The accepted value for the forbidden gap of LiCu3TiSe4 is about 1.86 eV.

For Cu2Ga2.4ZnS5.6, the forbidden gap is about 2.3 eV.

For Ba3In2O5Cu2S1.5Se0.5, Eg = 1.65 eV.

The forbidden gap in Cu2PbSiS4 amounts to about 1.69 eV.